For Cu2CdGeS3.2Se0.8, $E_g$ = 1.88 eV. The band gap of CuGaTe₂ is 1.23 eV. UCu₅ is metallic, so its band gap is 0 eV. How wide is the band gap in Cs₅Cu₃Cl₆I₂? It's approximately 3.74 eV. For Sr₂ZnCu₂(SO)₂, $E_g$ = 2.7 eV. For CsCuS₆, $E_g$ = 2.2 eV. Take the band gap of Cu₃PSe₄ to be 1.35 eV. Another example is Rb₂CuCl₂Br₂, with a band gap of about 1.88 eV. What is the band gap of KCu₄Se₃? It has none, as it is a metal. Ca₂CuO₃ is characterized by a band gap of approximately 1.7 eV.